| Crystal | E_g (eV) |
|---|---|
| Sr2InO3CuSe | 1.88 |
| LaInPt | 0 |
| In3Ir | 0 |
| CuGa0.95In0.05S2 | 2.41 |